composition	unit cell (experimental)
Zr3Al4C6 (R3m)	a = 3.318 Å, c = 48.977 Å, 11.97 Å³ per atom